RbNa8Ga3As6 (Pnma, 200 K) | lab-measured | unit cell a = 22.843 Å, b = 4.789 Å, c = 16.861 Å, 25.62 Å³ per atom
RbTaGe3O9 (P-6c2) | lab-measured | unit cell a = 7.041 Å, c = 10.116 Å, 15.51 Å³ per atom
Cu3Au (Pm-3m) | lab-measured | unit cell a = 3.74 Å, 13.08 Å³ per atom
Co2C (Pnnm, powder) | lab-measured | unit cell a = 4.465 Å
Bi (R-3m, powder) | lab-measured | unit cell a = 4.545 Å
Rb2SbBr6 (I41/amd) | lab-measured | unit cell a = 10.706 Å, c = 21.695 Å, 34.54 Å³ per atom
CeMnGe (P4/nmm) | lab-measured | unit cell c = 7.386 Å
Na4Zn9Sb9 (C2/m, powder, monoclinic, own structure type, 300 K) | lab-measured | unit cell a = 28.479 Å, b = 4.472 Å, c = 17.27 Å
AgAl(HAsO4)2 (C2/c, KSc(HAsO4)2 type, monoclinic, C2/c setting, 293 K) | lab-measured | unit cell a = 7.842 Å, b = 9.937 Å, c = 8.686 Å
Rb2SiH6 (Fm-3m, powder) | lab-measured | unit cell a = 8.157 Å
SnMoO4 (P213, powder) | lab-measured | unit cell a = 7.263 Å
Rb4Ge4S10 (C2/c, 294 K) | lab-measured | unit cell a = 15.282 Å
SmRu2Al10 (Cmcm, orthorhombic YbFe2Al10-type) | lab-measured | unit cell a = 9.109 Å, b = 10.246 Å
Y3Rh2In4 (P-6, powder) | lab-measured | unit cell a = 7.804 Å, c = 3.784 Å
LaIn6Ni3 (Pmmn) | lab-measured | unit cell a = 4.388 Å, b = 7.574 Å, c = 12.11 Å, 20.12 Å³ per atom
CdH7C4SN3O6 (P-1, 298 K) | lab-measured | unit cell 10.89 Å³ per atom
NdZn (Pm-3m) | lab-measured | unit cell a = 3.657 Å, 24.45 Å³ per atom
U(SiIr)2 (P4/nmm, 295 K) | lab-measured | unit cell a = 4.083 Å, c = 9.825 Å
CoBr2 (P-3m1) | lab-measured | unit cell c = 6.12 Å
SiC4H8Br4 (P-421c) | lab-measured | unit cell a = 8.729 Å, c = 6.862 Å, 15.38 Å³ per atom
H8PbC3Br4N6 (P21/c, 296 K) | lab-measured | unit cell 14.46 Å³ per atom
VPt2 (Immm, powder) | lab-measured | unit cell c = 8.302 Å
SnPS3 (Pc) | lab-measured | unit cell a = 6.529 Å, b = 7.485 Å, c = 11.317 Å
Tm2Si2O7 (C2/m, 293 K) | lab-measured | unit cell 12.69 Å³ per atom